Sr3GeOSe4
Band gap: 3.52 eV

Sr2MnGe2OS6
Band gap: 3.2 eV